Another example is GeFe₂O₄, with a band gap of 2.3 eV.

LaFe₄As₁₂ is metallic, so its band gap is 0 eV.

Fe₂Mo₃O₈ has a 1.0 eV band gap.

Gadolinium ferrite (GdFeO₃) has a band gap of approximately 2.21 eV.